With a band gap of about 2.8 eV, CrOCl is a semiconductor.

KClO₃ is an insulator whose band gap is around 8.0 eV.

CsNiCl₃ has a band gap of approximately 3.51 eV.

NH₄Zn₂BO₃Cl₂ is known to have a band gap of 6.53 eV.